The band gap is 1.28 eV in Ba₃Zr₂S₇, against 0.64 eV in hexaindium heptasulfide.

HfS1.66Se0.34 (Eg = 1.73 eV) is a semiconductor.

For K₂BaSnS₄, Eg = 3.09 eV.